Co₂MnGe has no band gap: it is a metal.

The band gap of Ga₂GeSnSe₆ is approximately 1.98 eV.